Manganese carbodiimide (MnCN2) exhibits a band gap of 3.4 eV.

The band gap of lanthanum nickel carbide (LaNiC2) is 0 eV, as it is metallic.

YB2C2 is a metal (Eg = 0 eV).

Yttrium platinum borocarbide is a metal (Eg = 0 eV).

C10H4N4S4 is a semiconductor with a band gap of 2.61 eV.

Rubidium graphite is a metal (Eg = 0 eV).

SiC (α) is known to have a band gap of 3.0 eV.

YNiBC is a metallic conductor, and has no band gap.

Naphthalene (C10H8) possesses a band gap of 5.0 eV.

NiC2(SN)2 is a semiconductor whose band gap is approximately 2.5 eV.